The gap is 0.15 eV for CuIr2S4 and 0 eV for LaCuSb2.